Experimental results

| formula | value [A], measured |
|---|---|
| InTe (I4/mcm, powder, 80 K): Distance from Se on a Te site to its two closest chalcogen atoms (third shell), with 10% of the Te in InTe replaced by Se (uncertainty 0.017 A) | 3.834 |
| FeSe2 (Pnnm): Lattice constant a (Pnnm) under 8.1 GPa at room temperature (4.801 A at ambient pressure) | 4.698 |
| Li2O (Fm-3m, powder, 295 K): Lattice constant c of anticotunnite (Pnma) Li2O near 50 GPa at room temperature, formed from antifluorite (Fm-3m) whose cubic a is 4.126 A at that pressure | 5.246 |
| CdO (Fm-3m, powder): Magnitude of the quadratic bowing parameter of the cubic lattice constant of Cd1-xCaxO against Ca fraction x; the lattice constant lies below the linear Vegard line between CdO and CaO | 0.03088 |
| Ru (P63/mmc, film): Spacing between neighbouring close-packed Fe planes along the growth axis in hcp-stacked (0001) Fe/Ru superlattices, the Fe being pseudomorphic on Ru; obtained from the superlattices' mean plane spacing plotted against their mean composition | 2.075 |
| SrSnO3 (Pnma, film): Average pseudocubic lattice parameter, (a²c)^(1/3), of a 3% La-doped SrSnO3 film with 60% of the Sr replaced by Ca (smaller than the 4.033 Å of the Ca-free film) | 4.002 |
| CdI2 (R3m, 4-layer polytype): In-plane lattice constant a of CdI2 in the P63mc (4H) stacking, two I-Cd-I layers per cell; the value for that phase itself, not a difference from R3m | 4.24 |
| Au (Fm-3m, 295 K): Cubic lattice constant of fcc gold compressed to a quasi-hydrostatic pressure of 19.8 GPa (ruby gauge, helium medium, room temperature), down from 4.078 Å at 0.2 GPa | 3.957 |
| Ca1.9Sr0.1RuO4 (Pbca, surface, (001) face, layered perovskite, Pbca bulk, metallic, 300 K): inward displacement of topmost Ca/Sr ions (magnitude), pg surface | 0.06 |
| BaTiO3 (P4mm, film): Measured repeat period along the growth direction of a (001) superlattice of 10 unit cells of BaTiO3 and 10 of SrTiO3 (20 perovskite cells in all) | 79 |
| Al5Mo (P321): Lattice constant c of the hexagonal high-temperature form of MoAl5 (WAl5 type, 2 formula units per cell; reported in P63, also described in P6322) | 8.86 |
| GaN (P63mc, film): Increase of the in-plane lattice constant a of wurtzite ScxGa1-xN on going from x = 0 to x = 0.17 (positive means expansion) | 0.08 |
| CaO (Fm-3m, powder, 295 K): Cd-O nearest-neighbour bond length in rock-salt CaO with 10% of the Ca replaced by Cd, at room temperature | 2.386 |
| ZrSi2 (Cmcm, film): Mean second-shell Zr-Zr distance (±0.02 Å) in C49 ZrSi2 with 50% of the Si replaced by Ge, at room temperature; it is 3.67 Å in pure ZrSi2 and grows with Ge content | 3.72 |
| CaMoO4 (I41/a): Lattice constant c of scheelite CaMoO4 under a hydrostatic pressure of 5.10 GPa, down from 11.425 A at ambient pressure | 11.152 |
| Cr (Im-3m, powder, 295 K): Cubic lattice constant of bcc Cr at room temperature under a quasi-hydrostatic pressure of 50.50 GPa (down from 2.886 A at zero pressure) | 2.719 |
| VSe2 (P-3m1, powder, 295 K): Lattice constant c of 1T-VSe2 compressed to 12.2 GPa at room temperature, down from 6.101 A at 0.2 GPa | 5.6284 |
| Se (R-3m, powder, 295 K): Lattice constant c (hexagonal axes) of beta-Po-type Se at a pressure of 94 GPa | 2.9086 |
| CeO2 (Fm-3m): Ce-O nearest-neighbour bond length in CeO2 with 20% of the Ce replaced by La | 2.334 |
| W (Im-3m, film): Cubic lattice constant of tungsten in the A15 (beta-W, Pm-3n) structure, 8 atoms per cell; the bcc film in the same study has 3.1728 A | 5.0798 |
| InSe (R3m): Lower end of the range of the hexagonal lattice constant a, 3.985 to 3.921 A, of In-rich GaxIn1-xSe crystals, in which Ga replaces In up to the miscibility limit x = 0.2; the lattice shrinks with Ga (a itself, not a change) | 3.921 |
| CoSi (P213): Nearest-neighbour Co-Ge bond length at Ge substituting for Si in CoSi0.95Ge0.05 (Co-Si is 2.33 A in undoped CoSi) | 2.39 |
| Ce (Fm-3m): Lattice constant b of orthorhombic Cmcm (alpha-uranium type) alpha'-Ce at 58 kbar | 5.998 |
| AgSbTe2 (P4/mmm, powder, 295 K): Lattice constant c (hexagonal axes, three formula units per cell) of AgSbTe2 refined in the cation-ordered R-3m structure at room temperature; Raman and NMR favour R-3m, while diffraction alone fits P4/mmm almost equally well | 21.073 |
| Ru (Fm-3m): Lattice constant c of bulk Ru in the hcp structure, its stable form, instead of fcc | 4.2816 |
| GaAs (F-43m, film): Fe-As nearest-neighbour bond length around Fe, assigned to the Ga site, in GaAs with 4% of Ga replaced by Fe (fitted coordination 5.7); shorter than the host Ga-As bond of 2.45 Å | 2.4 |
| RuO2 (P42/mnm, powder): Mn-Ru distance between corner-sharing octahedra in rutile RuO2 with 41% of the Ru replaced by Mn; the matching Ru-Ru distance in undoped RuO2 is 3.548 A in the same work | 3.512 |
| TiZnO3 (R-3, powder): Longer of the two (Zn,Mg)-O bond lengths, averaged over Zn and Mg on the shared site, in ilmenite ZnTiO3 with 80% of the Zn replaced by Mg (absolute length; it shortens as Mg is added, from 2.258 A at 20% Mg) | 2.201 |
| FePSe3 (R-3): Lattice constant a (hexagonal axes) of R-3 FePSe3 under 1.4 GPa of hydrostatic pressure at room temperature, from a cell refined without symmetry constraints that gave b = 6.176 A (literature value at ambient pressure: 6.265 A) | 6.185 |
| ZnO (P63mc, film, 11 K): Sb-O nearest-neighbour distance around the Sb dopant in wurtzite ZnO films where Sb is 2-4% of all atoms (±0.02 Å; Sb is about 5+ with 5-6 oxygen neighbours; the host's Zn-O distance is 1.97 Å) | 1.95 |
| B13C2 (R-3m, 293 K): Length of the B-C bond within the C-B-C chain under quasi-hydrostatic compression of 20 GPa, shortened from 1.4324 Å at ambient pressure | 1.4098 |
| Ba(FeAs)2 (I4/mmm, (001) face, 17 K): Surface relaxation: spacing between the top half layer of Ba and the As layer below it on the cleaved (001) surface with 2×1 Ba order, contracted from the bulk 1.89 A (error 0.04 A) | 1.82 |